Ba₄In₈Sb₁₆ is known to have a band gap of 0.1 eV.

CeIn₃ is metallic, so its band gap is 0 eV.

For Cd(InTe₂)₂, $E_g$ = 1.15 eV.

The accepted value for the band gap of LiBa₂InS₄ is 3.05 eV.